What is the band gap of YbNiSn? It has none, as it is a metal.

Sn (white) has no band gap: it is a metal.

For Ga₂Sn₂S₅, E_g = 2.14 eV.

Gadolinium stannate (Gd₂Sn₂O₇) is a wide-gap material. Its band gap is approximately 4.9 eV.

How wide is the band gap in Ba₂SnS₅? It's 2.38 eV.

How wide is the band gap in SnS1.25Se0.75? It's 1.71 eV.